Values from experiment

## MnSe (Fm-3m)
Experimental results
melting point: 1733 K

## VC0.88 (Fm-3m)
Experimental results
melting point: 2923 K

## Sr2Pb (Pnma)
Experimental results
melting point: 1428 K

## TlSb(PS3)2 (P21)
Experimental results
melting point: 854 K

## Li2SO4 (Fm-3m)
Experimental results
melting point: 1133 K

## SrHfO3 (Pm-3m)
Experimental results
melting point: 3003 K

## CsCu2Cl3 (Cmcm, powder)
Experimental results
melting point: 543 K

## LuI3 (R-3)
Experimental results
melting point: 1318 K

## Mg3(BO3)2 (Pnnm)
Experimental results
melting point: 1639 K

## KCSN (I4/mcm)
Experimental results
melting point: 446 K

## CH4N2S (Pnma)
Experimental results
melting point: 452.2 K

## PtSb2 (Pa-3)
Experimental results
melting point: 1499 K

## AuGa (Pnma)
Experimental results
melting point: 735 K

## InBi (P4/nmm)
Experimental results
melting point: 383 K

## KF (Fm-3m)
Experimental results
melting point: 1130 K

## Tl2TeS3 (Pnma)
Experimental results
melting point: 571 K